For SnS0.83Se1.17, the gap is 1.53 eV.

With a gap of approximately 2.34 eV, Zn0.9Mn0.1Ga2Se4 is a semiconductor.